Researchers measured TiO2 (P42/mnm, elastic) and found that its Debye temperature is 781 K. When MgNi3C (Pm-3m, polycrystal, calorimetric) is measured, the Debye temperature is 280 K.